Table 6. Gap of some solids
Material	$E_g$ (eV)
In₂Mo₁₅Se₁₉	0
Gd₂MoO₆	3.28
Ag₂MoO₄	3.38
YMo₆S₈	0